According to lab measurements, Nb (Im-3m, McMillan) has an electron–phonon coupling constant of 0.9.